Band gap
- Nb3Sb: 0 eV
- Nb2Be17: 0 eV
- niobium pentaiodide: 1.0 eV
- NbRu3: 0 eV
- niobium monoboride: 0 eV
- niobium triselenide: 0 eV